Ga2Se1.2Te1.8 is known to have a band gap of around 1.3 eV. PuCoGa₅ is a metal (Eg = 0 eV). La3Ga5.5Nb0.5O14 possesses a band gap of around 3.95 eV. The band gap is 1.98 eV in Ga₂Se₃ (sphalerite), against 0.58 eV in In0.7Ga0.3As. BGSe (BaGa₄Se₇) is known to have a band gap of 2.64 eV.